Measured properties

MnAs (P63/mmc, extrapolated to 0 K, on a single crystal) by measurement -> net moment 3.4 μB per formula unit
Y3Fe5O12 (Ia-3d, roughly, at 5.5 K, by vibrating-sample magnetometry, on a single crystal) by measurement -> net moment 5 μB per formula unit
SmNiC2 (Amm2, roughly, along a, from the spontaneous magnetisation, on a single crystal) by measurement -> net moment 0.32 μB per formula unit
GdRh2 (Fd-3m, roughly, by magnetic measurements) by measurement -> net moment 7 μB per formula unit
Li2MgMn3O8 (P4332, roughly, at 1.8 K, by magnetisation measurements, on a polycrystal) by measurement -> net moment 9 μB per formula unit
MnAlCu2 (Fm-3m, roughly, at 4 K, by vibrating-sample magnetometry, on single crystals) by measurement -> net moment 3.6 μB per formula unit
CrO2 (P42/mnm, roughly, at 10 K, by magnetometry, on a powder) by measurement -> net moment 2 μB per formula unit
Co2CrGa (Fm-3m, at 4.2 K, from magnetisation curves, on a quenched specimen) by measurement -> net moment 3 μB per formula unit